Laboratory data

PrMg2Cu9 (P63/mmc, down to 0.5 K, by heat capacity, on a single crystal) by measurement -> magnetic order none
SrMn2As2 (P-3m1, trigonal CaAl2Si2-type) by measurement -> magnetic order antiferromagnetic
U3O8 (Amm2, at low temperature) by measurement -> magnetic order antiferromagnetic
CeTiGe3 (P63/mmc, hexagonal perovskite BaNiO3-type) by measurement -> magnetic order ferromagnetic
CePdSb (P63/mmc, at 4.2 K, by magnetic susceptibility) by measurement -> magnetic order ferromagnetic
USi3 (Pm-3m, a Pauli paramagnet) by measurement -> magnetic order none
BaTiCu4P4O17 (P4212, with k = (0, 0, 1/2), at 1.5 K, by neutron diffraction, on a powder) by measurement -> magnetic order antiferromagnetic
TbCo2Zn20 (Fd-3m, cubic CeCr2Al20 type, 1.4 K) by measurement -> magnetic order antiferromagnetic